KClO₃ possesses a band gap of around 8.0 eV. It takes 2.95 eV to lift an electron across the band gap of Na₂Te₃Mo₃O₁₆. The accepted value for the band gap of Rh₂O₃ (I) is around 1.4 eV. LiNb0.94Ta0.06O3 is a wide-gap material whose band gap is 3.87 eV. The conduction band of LaSbSe₂O lies 1.0 eV above its valence band. GdMnO₃ possesses a band gap of approximately 1.2 eV. Gd₂SiO₅ has a band gap of approximately 5.95 eV. The band gap of Eu₂O₃ is 4.3 eV. BaCrO₄ is a semiconductor. Its band gap is approximately 2.63 eV. EuNbO₄ is a wide-gap material with a band gap of about 4.73 eV.